Take the band gap of CeV₂BiO₈ to be about 1.69 eV. AgCdAsS₃ is a semiconductor whose band gap is 2.2 eV.